## Al0.5Ga1.5O3 (C2/m, monoclinic beta, XPS energy loss onset)
Experimental results
band gap: 5.15 eV